Gap
- strontium dichloride: 7.5 eV
- YCo₂: 0 eV
- nonacobalt octasulfide (Co₉S₈): 0 eV
- cobalt monoarsenide: 0 eV
- cobalt: 0 eV
- UCo₂Ge₂: 0 eV
- CoLa₃: 0 eV
- LuCo₂: 0 eV
- Co₂Nb: 0 eV
- dicobalt silicide: 0 eV